Table 8. Band gap of some solids
Material	$E_g$ (eV)
Pb0.94Ge0.06Se	0.28
Pb2WO5 (C2/m)	3.9